| Crystal | Gap (eV) |
|---|---|
| Mn₂O₃ | 0.45 |
| Mg0.457Mn0.543SiN2 | 3.6 |